BaCu2S2 (Eg = 2.3 eV) is a semiconductor.

Take the gap of Cu2BaGeSe4 to be 1.88 eV.

The conduction band of BaPd(SeO3)2 lies approximately 2.15 eV above its valence band.

Ba2TeO (Eg = 2.93 eV) is a semiconductor.

Ba2ZnCu2(SeO)2's gap is 2.22 eV.

The valence and conduction bands of Ba3Ta2Se9 are separated by about 1.6 eV.

It takes 1.46 eV to lift an electron across the gap of BaCd2P2.

Another example is BaGe7P12, with a gap of approximately 1.6 eV.

Barium selenide is known to have a gap of 3.7 eV.

How wide is the gap in barium difluoride (BaF2)? It's 10.59 eV.